CsPbBr2Cl
Energy gap: 2.57 eV

Cs2TeBr6
Energy gap: 2.2 eV